| Material | E_g (eV) |
|---|---|
| La2O3 | 6.0 |
| LaOMnAs | 1.07 |
| LaFePO | 0 |
| LaMnO3 | 1.1 |
| LaRu2 | 0 |
| Ir2La | 0 |
| LaH3 | 1.87 |
| Ge5La | 0 |
| La2Sn2O7 | 4.5 |
| LaHfO2N | 3.35 |